It takes around 0.4 eV to lift an electron across the bandgap of Hg₂GeTe₄. KHg₂ is a metal ($E_g$ = 0 eV). Take the bandgap of Hg₄BiSe₂Cl₅ to be around 2.53 eV. For Tl₂HgGeSe₄, the bandgap is about 1.28 eV.